Table 6. Band gap of some solids
Material	E_g (eV)
dibarium nitride	0
BaLa₂Ti₃O₁₀	3.33
Li₂BaSnS₄	3.07
Ba0.42Sr0.58Si2	1.17